Table 3. Bandgap of some solids
Material	Eg (eV)
PtTh	0
Ir₃Th	0
Ni₃Th₇	0
K₂Cu₂ThS₄	2.17